CaTa4O11 is a wide-gap material whose band gap is approximately 4.4 eV. CaTl3 has a band gap of 0 eV. It is a metal. Ca2Pb possesses a band gap of about 0.46 eV. Consider Ca2Os2O7, which has a band gap of 0.24 eV. For Cd0.5Ca0.5O, E_g = 2.83 eV. It takes 0.9 eV to lift an electron across the band gap of Ca2Sn. With a band gap of around 0.87 eV, Ca3SiO is a semiconductor. How wide is the band gap in CaZn2N2? It's about 1.9 eV. With a band gap of approximately 3.9 eV, Ca2.5Sr0.5Ti2O7 is a wide-gap material. CaTaO2N's band gap is about 2.4 eV.